Table 4. Band-gap energy of some solids
Material	E_g (eV)
BaZr0.8Sn0.2O3	4.5
CsSn0.28Ge0.72Br3	2.3